The conduction band of BaZrS3 lies approximately 1.81 eV above its valence band.

The valence and conduction bands of Cu2BaSnSe3S are separated by 1.55 eV.

BaZnGeSe4 possesses a band gap of around 2.46 eV.

Another example is Li2BaSnS4, with a band gap of 3.07 eV.

The band gap of Ba2InSbSe5 is approximately 1.92 eV.

What is the band gap of BaIn2Se4? It is around 2.62 eV.